The conduction band of cadmium chromium sulfide (CdCr2S4) lies 1.6 eV above its valence band.

What is the band gap of Cr3Ru? It has none, as it is a metal.

$E_g$(chromium(III) bromide) = 1.48 eV.

Chromia (Cr2O3)'s band gap is 3.4 eV.

IrCr3 has a band gap of 0 eV. It is a metal.

For chromium monosilicide, the band gap is zero.

The accepted value for the band gap of manganese(II) chromite (MnCr2O4) is about 2.5 eV.

The band gap in neodymium chromite (NdCrO3) amounts to 3.1 eV.

Chromium arsenide (CrAs) has a band gap of 0 eV. It is a metal.

For chromium diboride (CrB2), the band gap is zero.